Rb2Cd(SeO3)2 has a wider band gap (4.75 eV) than dialuminum triselenide (Al2Se3) (3.1 eV).